Band gap
- Bi2YO4Cl: 2.5 eV
- Bi3Ni: 0 eV
- Bi2Fe4O9: 2.1 eV
- Pd3Bi2Se2: 0 eV
- AgBiSeO: 0.95 eV
- Bi2Rb: 0 eV